Sr3BiN
Band gap: 0.89 eV

NaScTe2
Band gap: 1.2 eV

NaVO3
Band gap: 3.1 eV

NaCu5S3
Band gap: 0.49 eV